{"formula": "La2(CN2)3 (C2/c, powder)", "source": "lab-measured", "highest zone-centre phonon [cm⁻¹]": 2029}
{"formula": "ZnNi(CN)4 (P42/mcm, powder)", "source": "lab-measured", "highest zone-centre phonon [cm⁻¹]": 2214}
{"formula": "La2MgSnO6 (P21/c, powder)", "source": "lab-measured", "highest zone-centre phonon [cm⁻¹]": 668.6}
{"formula": "HfZr(SiO4)2 (I41/amd)", "source": "lab-measured", "highest zone-centre phonon [cm⁻¹]": 1014}
{"formula": "Ca3WO6 (P21/c, powder)", "source": "lab-measured", "highest zone-centre phonon [cm⁻¹]": 811}
{"formula": "NO2 (Im-3)", "source": "lab-measured", "highest zone-centre phonon [cm⁻¹]": 1724}
{"formula": "KRb2InF6 (Fm-3m)", "source": "lab-measured", "highest zone-centre phonon [cm⁻¹]": 507}
{"formula": "InAs (F-43m, zinc blende, 300 K)", "source": "lab-measured", "highest zone-centre phonon [cm⁻¹]": 217.3}
{"formula": "CuS (P63/mmc, film, hexagonal covellite)", "source": "lab-measured", "highest zone-centre phonon [cm⁻¹]": 471}
{"formula": "NaInS2 (R-3m, film, rhombohedral layered, 300 K)", "source": "lab-measured", "highest zone-centre phonon [cm⁻¹]": 293}
{"formula": "CsGeBr3 (R3m, nanostructure)", "source": "lab-measured", "highest zone-centre phonon [cm⁻¹]": 163}
{"formula": "Ba2SiO4 (Pnma, powder)", "source": "lab-measured", "highest zone-centre phonon [cm⁻¹]": 910}
{"formula": "Ag2MoO4 (Fd-3m, powder, 295 K)", "source": "lab-measured", "highest zone-centre phonon [cm⁻¹]": 872}
{"formula": "Sb2WO6 (P-1, nanostructure, 295 K)", "source": "lab-measured", "highest zone-centre phonon [cm⁻¹]": 884}
{"formula": "TiNb2O7 (C2/m, powder, monoclinic Wadsley-Roth)", "source": "lab-measured", "highest zone-centre phonon [cm⁻¹]": 998.1}
{"formula": "V2O5 (Pmmn, film, orthorhombic layered)", "source": "lab-measured", "highest zone-centre phonon [cm⁻¹]": 994}
{"formula": "BiVO4 (I41/amd, powder)", "source": "lab-measured", "highest zone-centre phonon [cm⁻¹]": 857}
{"formula": "As (Cmce, orthorhombic, black phosphorus type)", "source": "lab-measured", "highest zone-centre phonon [cm⁻¹]": 258}
{"formula": "MnPS3 (C2/m, 293 K)", "source": "lab-measured", "highest zone-centre phonon [cm⁻¹]": 580.6}
{"formula": "TiPO4 (Cmcm, 295 K)", "source": "lab-measured", "highest zone-centre phonon [cm⁻¹]": 1138}
{"formula": "Li2C2 (Immm, powder)", "source": "lab-measured", "highest zone-centre phonon [cm⁻¹]": 1872}
{"formula": "Hg2I2 (I4/mmm)", "source": "lab-measured", "highest zone-centre phonon [cm⁻¹]": 194}
{"formula": "Zn0.93Mn0.07Se (F-43m, 80 K)", "source": "lab-measured", "highest zone-centre phonon [cm⁻¹]": 228.3}
{"formula": "TlTa(GeO3)3 (P-6c2, powder)", "source": "lab-measured", "highest zone-centre phonon [cm⁻¹]": 985}